The band-gap energy is 1.55 eV for Cu2PbGeS4, 2.57 eV for PbGeS3, 4.68 eV for C3H7NO2S, 1.6 eV for PdS, 2.28 eV for Cu0.665Ga0.635Ge0.36S2, 3.75 eV for BaGa2SiS6, 3.17 eV for Na2In2GeS6, 3.8 eV for BaS, 0 eV for TlMo6S8 and 0.27 eV for NiS2.